| Material | Band gap (eV) |
|---|---|
| Ba2WO5 | 3.9 |
| NdCuTeO | 2.26 |